The band gap in Mo6S3Br6 amounts to 1.64 eV.

CsSnBrCl2 (E_g = 2.42 eV) is a semiconductor.

SrIBr is characterized by a band gap of about 5.7 eV.

Cs2Au2Br6 is a semiconductor. Its band gap is 1.6 eV.